Ce2SiS5's band gap is 2.34 eV.

What is the band gap of LaCo9Si4? It has none, as it is a metal.

With a band gap of 5.0 eV, Si2Al4O4N4 is a wide-gap material.

PdSi has no band gap: it is a metal.